Be is a metallic conductor, and has no gap.

KBe2BO3F2 exhibits a gap of 8.43 eV.

BeAl2O4 is an insulator. Its gap is 9.0 eV.

For PuBe13, the gap is zero.